PbO (P4/nmm, by solid-state NMR, for Pb) | measured | NMR shielding span 3110 ppm
CaH2 (Pnma, by solid-state NMR, on a powder, for Ca) | measured | NMR shielding span 29 ppm